How wide is the gap in Nb8Cu2O21? It's approximately 1.65 eV. Sr4Ta2O9 possesses a gap of approximately 4.81 eV. It takes around 2.39 eV to lift an electron across the gap of chromium orthoniobate (CrNbO4). With a gap of 3.03 eV, Bi2ZnOB2O6 is a wide-gap material. The gap in SmZnAsO amounts to approximately 1.9 eV. $E_g$(C14H14N2O2) = 2.5 eV. VAl(TeO4)2 is characterized by a gap of about 2.9 eV. Zr2.86N3.52O0.48 ($E_g$ = 1.75 eV) is a semiconductor. With a gap of around 3.82 eV, SrLa4Ti4O15 is a wide-gap material. With a gap of 1.6 eV, lanthanum rhodate is a semiconductor.